GaFeO₃ has a band gap of 2.7 eV. Take the band gap of PbHg₃Ti₄O₁₂ to be around 2.12 eV. The band gap of BiCuOS0.5Se0.5 is around 0.89 eV. Take the band gap of Cu₃O₄V to be around 1.17 eV. Consider Ca₂FeOsO₆, which has a band gap of about 1.2 eV. The accepted value for the band gap of Li0.031Ni0.969O is approximately 3.84 eV.